The band-gap energy is 0 eV for UAsTe, 0.25 eV for Ag₂GeTe₃, 0.9 eV for Tl₂Hg₃Te₄, 0 eV for Rh₂Te, 0.14 eV for SnTe(PbSe)₄, 1.43 eV for Cd₅Te₄Se, 2.17 eV for K₂TeBr₆, 3.5 eV for MgTe, 0.31 eV for PbTe0.6Se0.35S0.05 and 0 eV for Pd1.25Te2.